Values from experiment

When OsO2F3 (Pc, 133 K) is measured, the unit cell is 13.50 Å³ per atom.

When RhBi2 (P21/c, monoclinic alpha phase) is measured, the unit cell is a = 6.924 Å, b = 6.795 Å, c = 6.959 Å.

When YAgTe2 (P-421m) is measured, the unit cell is c = 4.595 Å.

When K3Nb2AsSe11 (Cc) is measured, the unit cell is 27.76 Å³ per atom.

Researchers measured Fe0.55Co0.45Ge2 (I4/mcm, 4.2 K) and found that its unit cell is a = 5.82 Å, c = 4.998 Å.

Researchers measured BaVPO6 (P21/c) and found that its unit cell is 13.70 Å³ per atom.

Researchers measured Ag2CNSClO4 (C2/c, 293 K) and found that its unit cell is 15.66 Å³ per atom.

When SrAu1.1In2.9 (I4/mmm) is measured, the unit cell is a = 4.584 Å, c = 12.373 Å.

Researchers measured H13RuC6SN4O8F9 (Cc, 90 K) and found that its unit cell is 10.32 Å³ per atom.

When RbAuF6 (R-3, powder) is measured, the unit cell is c = 7.608 Å.

When BaC2S2(OF)6 (C2/c, powder) is measured, the unit cell is b = 4.908 Å.

Researchers measured SrRh2 (Fd-3m, powder) and found that its unit cell is a = 7.721 Å.